Measured properties

ThCu2 (P6/mmm) by measurement -> unit cell a = 4.387 Å, c = 3.472 Å, 19.29 Å³ per atom